Measured properties

## CsAuBr3 (I4/mmm, roughly, to a phase with single-valent gold)
Experimental results
transition pressure: 9 GPa

## LaSe (Fm-3m, to the CsCl type, by synchrotron x-ray diffraction, on a powder)
Experimental results
transition pressure: 19 GPa

## FeSe (P4/nmm, to a hexagonal phase, at room temperature, by x-ray diffraction)
Experimental results
transition pressure: 8 GPa

## NiPSe3 (C2/m, roughly, to an isomorphic monoclinic phase with its layers shifted, at 300 K, by synchrotron x-ray diffraction, on a powder)
Experimental results
transition pressure: 4 GPa

## LiYF4 (I41/a, to the monoclinic fergusonite type (C2/c), by x-ray diffraction, on a powder)
Experimental results
transition pressure: 11 GPa

## Bi2Se3 (R-3m, roughly, to a sevenfold-coordinated monoclinic C2/m phase, at room temperature, by x-ray diffraction)
Experimental results
transition pressure: 9.5 GPa

## V3O5 (P2/c, roughly, to the I2/c structure, by x-ray diffraction)
Experimental results
transition pressure: 6.3 GPa

## VO2 (P21/c, to an isostructural monoclinic phase, M1′, at room temperature, by Raman spectroscopy and x-ray diffraction, on a single crystal)
Experimental results
transition pressure: 13.9 GPa

## SrCo2As2 (I4/mmm, roughly, the onset of a change to a collapsed tetragonal phase, at room temperature, by x-ray diffraction, on a powder)
Experimental results
transition pressure: 6.8 GPa

## Hf (P63/mmc, to the hexagonal omega phase, at room temperature, by x-ray diffraction)
Experimental results
transition pressure: 50.6 GPa

## LaRu2P2 (I4/mmm, to a collapsed tetragonal structure, at 300 K, by x-ray diffraction, on a single crystal)
Experimental results
transition pressure: 4.6 GPa

## Hg3Te2Cl2 (I213, to a polar rhombohedral R3 structure, at room temperature, by x-ray diffraction, on a single crystal)
Experimental results
transition pressure: 15.5 GPa

## MnSe (Fm-3m, to a hexagonal phase, in part, at room temperature, by x-ray diffraction, on a polycrystal)
Experimental results
transition pressure: 12.2 GPa

## NaFeF3 (Cmcm, roughly, to the Sb₂S₃ type, at room temperature, by x-ray diffraction, on a single crystal)
Experimental results
transition pressure: 22 GPa

## Eu (Im-3m, roughly, to the hcp structure, at room temperature, by x-ray diffraction, on a polycrystal)
Experimental results
transition pressure: 12 GPa

## Ba2Y(CuO2)4 (Cmmm, roughly, to a collapsed orthorhombic structure, at room temperature, by x-ray diffraction)
Experimental results
transition pressure: 10 GPa